How wide is the bandgap in Ca2Os2O7? It's approximately 0.24 eV. CaAu5 is metallic, so its bandgap is 0 eV.